## Mn3GaN (Pm-3m): Size of the total entropy change at the magnetic phase transition of Mn3GaN with 10% of the Ga replaced by Fe (down from 9.2 J/(kg K) at 5% Fe)
Measured results
value: 4.7 J/(kg K)